Table 7. Forbidden gap of some solids
Material	E_g (eV)
ZnSe	2.7
K2ZnSe2	3.4
NaSbSe2	1.3
Ga0.85In0.15Se	1.89
BaZnSnSe4	1.88
Ge(SeO3)2	5.27
SnSe	0.9
Al2Se3	3.1
CuIn5Se8	1.32
Tl2HgGeSe4	1.28